Task: give the experimental result for Eu0.15Yb0.15Ca0.7Mg2Bi2 (P-3m1, 300 K).
Answer: hole mass 0.72 m_e

Task: give the experimental result for InSb (F-43m, heavy holes).
Answer: hole mass 0.43 m_e

Task: give the experimental result for HfSe3 (P21/m, along b).
Answer: hole mass 0.27 m_e

Task: give the experimental result for WSe2 (P63/mmc, monolayer, 1H monolayer).
Answer: hole mass 0.4 m_e

Task: give the experimental result for C (Fd-3m, diamond, heavy holes).
Answer: hole mass 0.54 m_e

Q: What hole mass has been measured for Hg2GeTe4 (I-4, polycrystal, 323 K)?
A: 0.21 m_e.

Task: give the experimental result for Mg2Si (Fm-3m).
Answer: hole mass 0.9 m_e

Q: What hole mass has been measured for Bi2Te3 (R-3m, rhombohedral, quintuple-layer structure, in the basal plane)?
A: 0.08 m_e.